| Material | Gap (eV) |
|---|---|
| CaLa2Ti3O10 | 3.4 |
| BaLa2Ti3O10 | 3.33 |
| TiO2 (rutile) | 3.0 |
| Ti2SC | 0 |
| SnZr0.58Ti0.42Se3 | 0.78 |
| KLaTiO4 | 4.09 |